For Li2HgGeSe4, Eg = 2.27 eV. Fe2SiSe4 is a semiconductor with a gap of around 0.66 eV. Going from lead hexaselenohypodiphosphate (Pb2P2Se6) to Zn0.59Be0.41Se, the gap rises from 1.88 eV to 3.64 eV. CuAuSe4 possesses a gap of about 0.52 eV. Ba3In2O5Cu2S0.5Se1.5 has a gap of 1.44 eV. The gap is 1.03 eV in Hg0.316Cd0.684Se, against 0.3 eV in PbSe0.5Te0.5. The gap in AgGaSnSe4 amounts to 1.7 eV. EuCu2SnSe4 is a semiconductor with a gap of around 1.55 eV.